Measured properties

composition & method & value [1] \\
\hline
Ru (P63/mmc, powder, hcp, 300 K): B0', third-order Birch-Murnaghan fit & experiment & 3.3 \\
Al2O3 (R-3c, 77 K): Ground-state g-factor, field perpendicular to c, of dilute Mo3+ (4d3, spin S = 3/2) on the Al site of Al2O3 at 77 K; the ion's full moment is g times S in Bohr magnetons & experiment & 1.98 \\
WB4 (P63/mmc, hexagonal hP10, 295 K): B0' from third-order Birch-Murnaghan fit & experiment & 5.6 \\
Sr2CaCu2(BiO4)2 (I4/mmm, powder): Pressure derivative of the bulk modulus, K0' = dK/dP at zero pressure (positive means the cell stiffens as it is compressed), from a Vinet fit to cell volumes between ambient pressure and 23 GPa, with K0 = 70.5 GPa & experiment & 4.9 \\
LiF (Fm-3m): Exponent b of the Simon-Glatzel law Tm = T0(1 + P/a)^b, with a = 1.2306 GPa and T0 = 1113 K, fitted over the whole range to melting temperatures of rock-salt LiF measured up to 100 GPa; the melting point rises with pressure, ever more slowly & experiment & 0.2384 \\
GdMnO3 (Pnma, powder, orthorhombic perovskite): B0' at room pressure, earlier experiment & experiment & 3.5 \\
Si (Fd-3m): Mode Grüneisen parameter γ = -dlnω/dlnV of the zone-boundary transverse acoustic phonon TA(L) of Si under hydrostatic pressure; negative means the mode softens under compression & experiment & -1.3 \\
Mn5Si3 (P63/mcm, powder, 270 K): Fraction of the 4d (chain) metal sites occupied by Fe in Mn2Fe3Si3 (60% of Mn replaced by Fe; a random distribution would give 0.6) & experiment & 0.933 \\
C10H8 (P21/c): Mode Grüneisen parameter -dlnν/dlnV of the intermolecular Raman mode at 73 cm-1 (ambient), from its shift under pressure; positive = stiffens on compression & experiment & 3.6 \\
CaO (Fm-3m, powder): Refractive index at 600 nm of rock-salt CaO compressed to 62 GPa in a diamond anvil cell (pressure, not biaxial strain) at room temperature; it rises under compression from 1.837 at 1 atm, uncertainty 0.019 & experiment & 1.893 \\
MoN (P63mc): Pressure derivative K0' = dK/dP of the isothermal bulk modulus of hexagonal δ-MoN at zero pressure, from a third-order Birch-Murnaghan fit (K0 = 345 GPa) to cell volume against pressure; positive means stiffening under compression; uncertainty 0.3 & experiment & 3.5 \\
WC (P-6m2, powder): Axial ratio c/a of hexagonal WC holding about 0.01 dissolved O per formula unit (0.10 wt% O, 6.1 wt% C). This is the ratio itself, not a change; no oxygen-free sample was measured for comparison & experiment & 0.9762 \\